HgTlS2
Band-gap energy: 1.28 eV

Cs2HgSe2(H2O)2
Band-gap energy: 2.4 eV

Hg3S2I2
Band-gap energy: 2.25 eV

CaHg
Band-gap energy: 0 eV